The bandgap in KSrPS4 amounts to about 3.92 eV.

KCeSiS4 is a semiconductor whose bandgap is around 2.68 eV.